V3O5 is a semiconductor whose band gap is approximately 0.62 eV.

What is the band gap of CsVO3? It is 3.1 eV.